The band gap in lanthanum gallium oxide (LaGaO3) amounts to 4.4 eV.

E_g(LaOCuS) = 3.1 eV.

La2NiO4 is characterized by a band gap of approximately 4.0 eV.

The band gap in CuLa3GeSe7 amounts to 2.0 eV.

Take the band gap of La3Se4Cl to be around 1.75 eV.

The conduction band of LaPdBi lies around 0.05 eV above its valence band.

Consider Li2La2Ti3O10, which has a band gap of 3.64 eV.

LaMg2 is metallic, so its band gap is 0 eV.

The band gap of lanthanum monosilicide is 0 eV, as it is metallic.

What is the band gap of La2CrO6? It is around 2.39 eV.